In8S2.82Te12.18
Bandgap: 1.12 eV

TeY
Bandgap: 0 eV

SnTe
Bandgap: 0.18 eV

Tl4PbTe3
Bandgap: 0.19 eV

K2Cd2Te3
Bandgap: 1.93 eV

Cd0.97Be0.03Te
Bandgap: 1.61 eV

Ag2Te
Bandgap: 0.06 eV

Bi0.3Sb1.7Te3
Bandgap: 0.2 eV

AgAlTe2
Bandgap: 2.27 eV

Hg2GeTe4
Bandgap: 0.4 eV